Cu₂PHO₅
Band gap: 3.2 eV

niobium dioxide fluoride
Band gap: 3.2 eV

CeSbSe₂O
Band gap: 0.6 eV

KY(WO₄)₂
Band gap: 4.3 eV